| compound | value [1e-3 nm per at% Cr], lab-measured |
|---|---|
| Ti (P63/mmc): Change in the lattice constant c of hcp titanium (quenched alpha' martensite) per atomic percent of Cr in solid solution; negative means that c shrinks as Cr is added | -1.33 |